Band gap
- Bi2Te2Se: 0.3 eV
- silver bismuth diselenide: 0.6 eV
- Cs2BiAgBr6: 2.19 eV
- Ag2BiO3: 1.25 eV
- Ba2BiInS5: 1.55 eV
- Bi2MoO6: 2.7 eV
- bismuth titanate: 3.1 eV
- Cs3Bi0.96Sb1.04Br9: 2.47 eV
- Bi2YO4Cl: 2.5 eV
- Bi3Ni: 0 eV